Values from experiment

CaFe2As2 (I4/mmm) | experimental | unit cell a = 3.87 Å, c = 11.73 Å
NaScP2H2O8 (Cc, 293 K) | experimental | unit cell 11.7 Å³ per atom
Re0.4Os0.6 (P63/mmc) | experimental | unit cell a = 2.74 Å, c = 4.35 Å
TiSi2 (Fddd) | experimental | unit cell a = 4.8 Å, b = 8.27 Å, c = 8.55 Å, 14.1 Å³ per atom
Li7SbO6 (R3) | experimental | unit cell a = 5.39 Å, c = 15.08 Å, 9.0 Å³ per atom
Ti2Ni (Fd-3m) | experimental | unit cell a = 11.28 Å, 14.9 Å³ per atom
MgH6CO6 (P21/c) | experimental | unit cell 8.9 Å³ per atom
CsTiP2S8 (Cc, 220 K) | experimental | unit cell 26.8 Å³ per atom
Ca2Bi (I4/mmm) | experimental | unit cell a = 4.72 Å, c = 16.54 Å, 30.7 Å³ per atom
Ta4Pd3Te16 (C2/m, monoclinic layered, 300 K) | experimental | unit cell b = 3.76 Å
LaRu4Sb12 (Im-3) | experimental | unit cell a = 9.27 Å
LiCdPO4 (Pna21) | experimental | unit cell a = 10.71 Å, b = 4.8 Å, c = 6.28 Å, 11.5 Å³ per atom